Laboratory data

SiO2 (P43212, along c) | lab-measured | electronic permittivity 2.202
TbMnO3 (Pnma, orthorhombic distorted perovskite, along a) | lab-measured | electronic permittivity 5.07
LiNbGeO5 (Pnma, along a) | lab-measured | electronic permittivity 4.38
MgAl2O4 (Fd-3m, 300 K) | lab-measured | electronic permittivity 2.77
GaN (P63mc, film, along c) | lab-measured | electronic permittivity 5.07
LiIO3 (P63, in the basal plane) | lab-measured | electronic permittivity 3.61
InAs (F-43m, doped, zinc blende, 300 K) | lab-measured | electronic permittivity 12
LiGaO2 (Pna21, along b) | lab-measured | electronic permittivity 2.9
Sn0.59Pb0.41Te (Fm-3m, film, 300 K) | lab-measured | electronic permittivity 38
In2FeS4 (Fd-3m) | lab-measured | electronic permittivity 6.8
TlInS2 (C2/c, in the basal plane, 300 K) | lab-measured | electronic permittivity 6.55
CuWO4 (P-1, along c) | lab-measured | electronic permittivity 4.5
CdO (Fm-3m, film) | lab-measured | electronic permittivity 5.6
NdFeO3 (Pnma, orthorhombic perovskite, along b, 300 K) | lab-measured | electronic permittivity 5.53
BeSe (F-43m) | lab-measured | electronic permittivity 6.1
ZnSe (F-43m) | lab-measured | electronic permittivity 5.9
C (Fd-3m) | lab-measured | electronic permittivity 5.7
AlSb (F-43m) | lab-measured | electronic permittivity 10.24
In0.33Ga0.67N (P63mc, 300 K) | lab-measured | electronic permittivity 5.48
Cu2ZnSnS4 (I-4, film) | lab-measured | electronic permittivity 6.5
Al0.857In0.143N (P63mc, film, in the basal plane, 300 K) | lab-measured | electronic permittivity 4.54
TbFeO3 (Pnma, orthorhombic perovskite, along c, 300 K) | lab-measured | electronic permittivity 4.81
AlN (P63mc, film, in the basal plane) | lab-measured | electronic permittivity 4.11
SiC (P63mc, along c, from refractive index data) | lab-measured | electronic permittivity 6.7